| composition | optical gap [eV], measured |
|---|---|
| Sr2MgWO6 (I4/m, at room temperature, from the onset of optical absorption) | 3.6 |
| HoMnO3 (P63cm, powder, absorption edge) | 1.35 |
| PdSe2 (Pbca, few layer, 3 layers, puckered pentagonal layered, optical absorption, 300 K) | 1.05 |
| Cs2TeCl6 (Fm-3m, nanostructure, diffuse reflectance) | 2.49 |
| SnS (Pnma, film, 2 layers, 0.8 nm, optical absorbance) | 1.81 |
| C24H14N2O2S2 (P21/c, film, UV-Vis absorption) | 1.8 |
| BaS (Fm-3m, at an unstated temperature) | 3.88 |
| La0.995Ce0.005I3 (Cmcm, optical absorption onset, 6 K) | 3.3 |
| Cd0.94Ga0.06O (Fm-3m, film, optical transmission) | 3.08 |
| Ti0.94Fe0.06O2 (P42/mnm, film, spectroscopic ellipsometry at room temperature) | 3.4 |
| Tl2Sn(AsS3)2 (P-3, at an unstated temperature, by diffuse reflectance) | 1.68 |
| ZrSe3 (P21/m, for indirect transitions, at room temperature, from a Tauc plot of absorption, on a single crystal) | 1.1 |
| Hg(CNO)2 (Cmce, optical measurement) | 4.4 |
| LaLuO3 (Pnma, at an unstated temperature, on a single crystal) | 5.6 |
| ZrS3 (P21/m, rounded literature value) | 2.0 |
| Cs2Sn0.25Ti0.75Br6 (Fm-3m, vacancy-ordered double perovskite, cubic, optical absorption) | 1.81 |